LiGaTe2 is a semiconductor with a band gap of 2.31 eV. The conduction band of Li2PdO3 lies 2.29 eV above its valence band. How wide is the band gap in LiBaF3? It's approximately 9.8 eV. LiMgP is a semiconductor. Its band gap is 2.43 eV.